{"formula": "AsS (P21/c, 293 K)", "source": "measured", "unit cell": "24.99 Å³ per atom"}
{"formula": "C40H40CdN18O10 (P1, 293 K)", "source": "measured", "unit cell": "10.33 Å³ per atom"}
{"formula": "ScH3C3O6 (R-3c, 293 K)", "source": "measured", "unit cell": "a = 10.725 Å, c = 8.985 Å, 11.48 Å³ per atom"}
{"formula": "PrNiO3 (Pnma)", "source": "measured", "unit cell": "a = 5.383 Å, b = 7.623 Å, c = 5.413 Å, 11.11 Å³ per atom"}
{"formula": "NbCl3O (P42/mnm)", "source": "measured", "unit cell": "a = 10.87 Å, c = 3.96 Å, 23.40 Å³ per atom"}
{"formula": "ErNiGe2 (Immm, 295 K)", "source": "measured", "unit cell": "a = 4.114 Å, b = 8.43 Å, c = 15.741 Å"}
{"formula": "Th2Te3O11 (P21/c, 293 K)", "source": "measured", "unit cell": "13.53 Å³ per atom"}
{"formula": "NbSiPt (Pnma)", "source": "measured", "unit cell": "a = 6.411 Å, b = 3.817 Å, c = 7.356 Å, 15.00 Å³ per atom"}
{"formula": "EuFeAsF (Cmme, powder, orthorhombically distorted ZrCuSiAs-type (1111), 1.5 K)", "source": "measured", "unit cell": "a = 5.592 Å, b = 5.633 Å, c = 8.881 Å"}
{"formula": "C7H7NO2S4 (P21/c, powder, 100 K)", "source": "measured", "unit cell": "a = 6.239 Å, b = 3.993 Å, c = 40.372 Å"}
{"formula": "Bi2Rh3Se2 (C2/m, powder, 295 K)", "source": "measured", "unit cell": "a = 11.413 Å, b = 8.368 Å"}
{"formula": "NaC2O2N4H7 (Pnma, 293 K)", "source": "measured", "unit cell": "a = 6.96 Å, b = 7.029 Å, c = 12.127 Å, 9.27 Å³ per atom"}
{"formula": "FeSb2Te (Im-3)", "source": "measured", "unit cell": "a = 9.112 Å"}
{"formula": "C9H11NO5 (P212121, 120 K)", "source": "measured", "unit cell": "a = 3.747 Å, b = 11.511 Å, c = 21.979 Å"}
{"formula": "Cr1.85Ga0.15O3 (R-3c, corundum (rhombohedral), hexagonal setting, 300 K)", "source": "measured", "unit cell": "c = 13.598 Å"}
{"formula": "SrGa2B2O7 (Cmcm)", "source": "measured", "unit cell": "a = 11.726 Å, b = 8.374 Å, c = 5.706 Å, 11.67 Å³ per atom"}
{"formula": "BaMgSiO4 (P63, powder)", "source": "measured", "unit cell": "a = 9.123 Å, c = 8.75 Å"}
{"formula": "RbLiNd2Mo4O16 (C2/c)", "source": "measured", "unit cell": "14.05 Å³ per atom"}
{"formula": "Co2B2O5 (P-1)", "source": "measured", "unit cell": "9.05 Å³ per atom"}
{"formula": "SrNdNiO4 (I4/mmm)", "source": "measured", "unit cell": "a = 3.795 Å, c = 12.318 Å"}
{"formula": "PbWO4 (I41/a, 290 K)", "source": "measured", "unit cell": "a = 5.465 Å, c = 12.048 Å, 14.99 Å³ per atom"}
{"formula": "Cu2CdGeSe4 (I-42m, powder)", "source": "measured", "unit cell": "a = 5.747 Å, c = 11.051 Å"}
{"formula": "EuGa2 (Imma, 293 K)", "source": "measured", "unit cell": "a = 4.646 Å, b = 7.625 Å, c = 7.638 Å, 22.55 Å³ per atom"}
{"formula": "NpSb (Fm-3m, 300 K)", "source": "measured", "unit cell": "a = 6.254 Å"}
{"formula": "K5Ag2As3Se9 (Pnma)", "source": "measured", "unit cell": "a = 12.599 Å, b = 12.607 Å, c = 14.067 Å, 29.40 Å³ per atom"}
{"formula": "Na2MgAlF7 (Ima2)", "source": "measured", "unit cell": "a = 9.968 Å, b = 7.285 Å, c = 7.051 Å, 11.64 Å³ per atom"}
{"formula": "EuAl2Si2 (P-3m1, 295 K)", "source": "measured", "unit cell": "a = 4.18 Å, c = 7.252 Å"}
{"formula": "LiGaSe2O6 (I-42d, 173 K)", "source": "measured", "unit cell": "a = 10.54 Å, c = 9.828 Å, 13.65 Å³ per atom"}
{"formula": "SrGeO3 (P-1)", "source": "measured", "unit cell": "15.06 Å³ per atom"}
{"formula": "CdBiS2Br (C2/m, 293 K)", "source": "measured", "unit cell": "24.94 Å³ per atom"}
{"formula": "SmBiIr2O7 (Fd-3m)", "source": "measured", "unit cell": "a = 10.318 Å"}
{"formula": "AgGa(HAsO4)2 (C2/c, KSc(HAsO4)2 type, monoclinic, C2/c setting, 293 K)", "source": "measured", "unit cell": "a = 7.826 Å, b = 10.216 Å, c = 8.694 Å"}